BaHg is metallic, so its bandgap is 0 eV.

It takes 1.0 eV to lift an electron across the bandgap of Ag6HgSiSe6.

Hg3AsS4Cl is known to have a bandgap of about 2.41 eV.

Hg3Zr has no bandgap: it is a metal.

How wide is the bandgap in In0.8Ga1.2HgSe4? It's about 1.89 eV.

For Hg0.85Mn0.15Se, E_g = 0.41 eV.